| Crystal | $E_g$ (eV) |
|---|---|
| Na2Ca2(CO3)3 | 6.05 |
| C5H6IN3O2 | 2.53 |
| FeVO4 | 2.1 |
| In2O3(ZnO)3 | 2.6 |
| LiMgVO4 | 3.43 |
| Bi2ClIO2 | 1.86 |
| Y2SiO5 | 6.69 |
| Ca2Sb2O7 | 4.02 |
| Tl2O3 | 1.4 |
| AgNb0.35Ta0.65O3 | 3.0 |